Band gap
- BaHg: 0 eV
- BaMgF4: 9.5 eV